Measured properties

By experiment, one obtains for BaF2 (Fm-3m, for motion of a fluorine vacancy, from ionic conductivity, for F) a migration barrier of 0.59 eV. By experiment, one obtains for LiNbO3 (R3c, an activation energy of conduction, which may include making defects, from 430 to 890 °C, by impedance spectroscopy, on a near-stoichiometric single crystal, for Li) a migration barrier of 1.2 eV. Measurements on Li7P3S11 (P-1, as the activation energy of lithium transport, for Li) yield a migration barrier of 0.17 eV. Measurements on Mg(ScSe2)2 (Fd-3m, give or take 0.09, for local, short-range jumps of Mg ions, from 320 to 400 K, by NMR relaxometry, on a powder, for Mg) yield a migration barrier of 0.37 eV.